Reported measurements

composition, source, unit cell
Cs5CeNi2N12O24 (Pn-3), measured, "a = 10.83 Å, 14.43 Å³ per atom"
Mn8Cl3O10 (I4/mmm), measured, "a = 9.29 Å, c = 13.025 Å, 13.38 Å³ per atom"
"CuH10C6N4Cl4 (P-1, 298 K)", measured, 13.34 Å³ per atom
"CoV2O6 (P-1, powder, 2 K)", measured, c = 8.875 Å
"InSe (R3m, gamma polytype, rhombohedral)", measured, "a = 4.002 Å, c = 24.961 Å"
"KH2SeNO3 (P21/c, 298 K)", measured, 13.79 Å³ per atom
Ti2P (P-62m), measured, "a = 19.969 Å, c = 3.459 Å, 14.75 Å³ per atom"
Cr3C2 (Pnma), measured, "a = 5.533 Å, b = 2.829 Å, c = 11.472 Å, 8.98 Å³ per atom"
KCN (Pmmn), measured, a = 4.2 Å
"LaYO3 (Pnma, orthorhombic perovskite, Pbnm setting)", measured, "a = 5.89 Å, b = 6.086 Å, c = 8.511 Å"
GdCu (Pm-3m), measured, "a = 3.502 Å, 21.47 Å³ per atom"
"KHSO4 (Pbca, 294 K)", measured, "a = 8.415 Å, b = 9.796 Å, c = 18.967 Å, 13.96 Å³ per atom"
BaZnBO3F (P-6), measured, a = 5.066 Å
"C6H11AlCl2O (P-1, 120 K)", measured, 10.52 Å³ per atom
Ca3Cu5Si9O26 (C2/c), measured, 11.79 Å³ per atom
PuCo2 (Fd-3m), measured, a = 7.081 Å